YCoC is a metal, with no bandgap.

C7H8N2O2 is known to have a bandgap of around 2.49 eV.

The conduction band of Cu(NCS)2 lies 1.3 eV above its valence band.

C (diamond) is an insulator whose bandgap is about 5.47 eV.